| Crystal | Band-gap energy (eV) |
|---|---|
| MgSn(OH)6 | 4.09 |
| EuO | 1.12 |
| CdFe2O4 | 2.3 |
| C24H66N6O3Bi3I17 | 1.59 |